Ca5In2Sb6 has a bandgap of 0.64 eV. The conduction band of CaAl2S4 lies 4.63 eV above its valence band.